What is the band gap of As2O3? It is about 4.0 eV. KClO3 has a 8.0 eV band gap. Bi2Fe4O9 has a 2.1 eV band gap. CaMnO3 possesses a band gap of 1.55 eV. For BaIrO3, the band gap is approximately 0.15 eV. Ga1.2In0.8O3 has a 3.82 eV band gap.